Experiment gives MnCuAs (Pnma, give or take 0.2, at 6 K, by neutron diffraction, on a single crystal of Cu₀.₉₈Mn₀.₉₆As, for Mn) an ordered moment of 4.3 μB.

Experiments find that BaFe2S2.53Se0.46 (Cmcm, for Fe, 6 K) has an ordered moment of 1.43 μB.

Experiment gives Ca2NiWO6 (P21/c, powder, for Ni, 10 K) an ordered moment of 1.94 μB.

Experiment gives Fe0.5Cu0.5Cr2S4 (F-43m, give or take 0.22, by neutron diffraction, for Cr) an ordered moment of 2.76 μB.

Experiment gives SmFeAsO (Cmme, powder, for Fe) an ordered moment of 0.61 μB.

Experiment gives LaMnSi2 (Cmcm, give or take 0.19, at 2 K, by neutron diffraction, on a powder, for Mn) an ordered moment of 2.07 μB.

Experiment gives TlFeSe2 (C2/m, powder, for Fe) an ordered moment of 2.1 μB.

Experiment gives TbMn6Sn6 (P6/mmm, for Tb) an ordered moment of 9.2 μB.

Experiments find that VMoO5 (P4/n, powder, for V, 2 K) has an ordered moment of 0.41 μB.

Experiment gives Ba2Cu3(ClO2)2 (I4/mmm, the larger of two copper sites' nearly equal moments, at 5 K, by neutron diffraction, on a powder, for Cu) an ordered moment of 0.61 μB.

Experiments find that KUO3 (Pm-3m, powder, for U) has an ordered moment of 0.2 μB.

Experiment gives Ca2MnWO6 (P21/c, powder, for Mn, 1.9 K) an ordered moment of 4.91 μB.

Experiment gives NdTiO3 (Pnma, by neutron diffraction, for Ti) an ordered moment of 0.535 μB.

Experiment gives CdCr2S4 (Fd-3m, normal cubic spinel, for Cr, 2 K) an ordered moment of 3 μB.

Experiment gives CeZn2 (Imma, give or take 0.2, at 4.2 K, by neutron diffraction, for Ce) an ordered moment of 1.6 μB.

Experiments find that Mn0.50Pb0.33Bi2.17Te4 (R-3m, for Mn, 4.85 K) has an ordered moment of 4.3 μB.

Experiments find that Ni(C2N3)2 (Pnnm, powder, for Ni) has an ordered moment of 2.21 μB.

Experiment gives MnAs (P63/mmc, at 4 K, by neutron diffraction, for Mn) an ordered moment of 3.3 μB.

Experiment gives CaMn2Ge2 (I4/mmm, powder, for Mn, 2 K) an ordered moment of 2.67 μB.

Experiment gives Ni2ScSbO6 (R3, in a helical model with equal moments, at 1.7 K, by neutron diffraction, on a powder, for Ni) an ordered moment of 1.87 μB.

Experiments find that HoMn2 (Fd-3m, by neutron diffraction, on a powder, for Ho) has an ordered moment of 8.1 μB.

Experiment gives La3Pr(CoP)8 (I4/mmm, for Pr, 4 K) an ordered moment of 3.12 μB.

Experiment gives Eu0.95Zn2P2 (P-3m1, doped, trigonal CaAl2Si2-type, for Eu, 1.8 K) an ordered moment of 7 μB.

Experiments find that Gd3Co0.25Ni1.75 (C2/m, for Gd, 5 K) has an ordered moment of 7 μB.

Experiment gives Au4Cr (I4/m, Au4X structure, for Cr) an ordered moment of 3.2 μB.

Experiment gives TlBa2YCu2O7 (P4/mmm, at a low temperature, by neutron scattering, for Cu) an ordered moment of 0.52 μB.

Experiment gives La2CoPtO6 (P21/c, powder, monoclinic double perovskite, for Co, 12 K) an ordered moment of 2.8 μB.

Experiments find that Cu0.7Zn0.3Cr2Se4 (Fd-3m, for Cr) has an ordered moment of 2.6 μB.

Experiments find that CrN (Pnma, orthorhombic antiferromagnetic, for Cr) has an ordered moment of 2.36 μB.

Experiments find that NpAl2 (Fd-3m, polycrystal, for Np) has an ordered moment of 1.5 μB.

Experiments find that V2WO6 (P42/mnm, powder, for V) has an ordered moment of 0.9 μB.

Experiment gives LaCo5 (P6/mmm, powder, for Co, 293 K) an ordered moment of 1.6 μB.